Measured properties

## K7H12Pt4C16N16O6 (P-1)
Experimental results
unit cell: 14.99 Å³ per atom

## Sn0.995Co0.005O2 (P42/mnm, nanostructure)
Experimental results
unit cell: a = 4.736 Å, c = 3.188 Å

## USi3 (Pm-3m)
Experimental results
unit cell: a = 4.036 Å, 16.44 Å³ per atom

## K2CuH12S2O14 (P21/c)
Experimental results
unit cell: 10.62 Å³ per atom

## CeH18C5ClO10 (P-1, 100 K)
Experimental results
unit cell: 9.37 Å³ per atom

## K2SiF6 (Fm-3m, powder, 299 K)
Experimental results
unit cell: a = 8.133 Å

## GaFe (R-3m)
Experimental results
unit cell: a = 12.437 Å, c = 7.764 Å, 13.33 Å³ per atom

## CuH12C6O6 (P-1, 293 K)
Experimental results
unit cell: 8.52 Å³ per atom

## MgTe2 (Pa-3)
Experimental results
unit cell: a = 7.025 Å

## K5Li2PrF10 (Pnma, 295 K)
Experimental results
unit cell: a = 20.649 Å, b = 7.79 Å, c = 6.926 Å, 15.47 Å³ per atom

## C20H23F6FeN2O3S2 (P-1, 293 K)
Experimental results
unit cell: 10.46 Å³ per atom

## C9F8 (P-1, 293 K)
Experimental results
unit cell: 13.07 Å³ per atom

## Na2S5 (Pnma)
Experimental results
unit cell: a = 7.654 Å, b = 14.51 Å, c = 5.846 Å, 23.19 Å³ per atom

## LaZnAsO (P4/nmm, powder)
Experimental results
unit cell: a = 4.095 Å, c = 9.068 Å

## Mg2MnGa3 (Cmcm)
Experimental results
unit cell: c = 8.586 Å

## MgCrF6 (R-3)
Experimental results
unit cell: c = 13.143 Å

## H4C3S2O (P21/c, 110 K)
Experimental results
unit cell: 11.83 Å³ per atom

## CaB2Rh3 (P6/mmm)
Experimental results
unit cell: a = 5.551 Å, c = 2.919 Å, 12.98 Å³ per atom

## SmTl3 (Pm-3m)
Experimental results
unit cell: a = 4.713 Å, 26.16 Å³ per atom

## Co3.24Mn2Ge0.76 (P63/mmc, hexagonal MgZn2-type, Co-Ge disordered, 296 K)
Experimental results
unit cell: a = 4.803 Å, c = 7.738 Å

## LiTaF6 (R-3, powder, 299 K)
Experimental results
unit cell: a = 5.32 Å, c = 13.618 Å

## MoPH3O7 (P21/m)
Experimental results
unit cell: 11.65 Å³ per atom

## EuFeRuAs2 (I4/mmm)
Experimental results
unit cell: a = 4.04 Å, c = 11.465 Å

## SmPo (Fm-3m)
Experimental results
unit cell: a = 6.724 Å

## Sb2BrF15 (P21/c, 243 K)
Experimental results
unit cell: 14.96 Å³ per atom

## SnPbS3 (Pnma)
Experimental results
unit cell: a = 8.738 Å, b = 3.792 Å, c = 14.052 Å

## SrFBiS2 (P4/nmm, powder, tetragonal LaOBiS2-type)
Experimental results
unit cell: a = 4.084 Å, c = 13.798 Å

## Zr2CuSb3 (P-4m2, powder)
Experimental results
unit cell: a = 3.94 Å

## H10PtC2N2Cl2 (P4/mnc, 293 K)
Experimental results
unit cell: a = 10.351 Å, c = 6.498 Å, 10.24 Å³ per atom

## La0.4Ba0.6TiO3 (Pm-3m)
Experimental results
unit cell: a = 3.965 Å

## Zr0.006Hf0.994SiO4 (I41/amd)
Experimental results
unit cell: a = 6.569 Å, c = 5.961 Å

## NaO2 (Pnnm)
Experimental results
unit cell: a = 4.26 Å, b = 5.54 Å, c = 3.44 Å, 13.53 Å³ per atom